The valence and conduction bands of AgAsSe₂ are separated by approximately 0.9 eV.

CsBaAsS₄ is a semiconductor. Its band gap is 2.91 eV.

PrZnAsO has a band gap of 1.9 eV.

Gallium arsenide's band gap is about 1.42 eV.

Consider YZnAsO, which has a band gap of 1.9 eV.

PdPAs possesses a band gap of 0.45 eV.